NaAl11O17 is an insulator whose band gap is about 6.0 eV. For NiAl2O4, E_g = 3.34 eV. CePtAl3 is a metal, with no band gap. YbAl2 is a metallic conductor, and has no band gap.